For AlBMo, the forbidden gap is zero.

For Al8Fe4Np, the forbidden gap is zero.

AlSb is a semiconductor whose forbidden gap is approximately 1.6 eV.

With a forbidden gap of around 1.49 eV, Al0.8Ga0.2Sb is a semiconductor.

With a forbidden gap of about 3.5 eV, CsAl0.33W1.67O6 is a wide-gap material.

What is the forbidden gap of Ta2AlC? It has none, as it is a metal.